What is the energy gap of Yb₂AlSi₂? It has none, as it is a metal.

The energy gap of U₃Si is 0 eV, as it is metallic.

Ho₂Al₃Si₂ is a metal ($E_g$ = 0 eV).

The energy gap of IrSi₃As₃ is around 1.2 eV.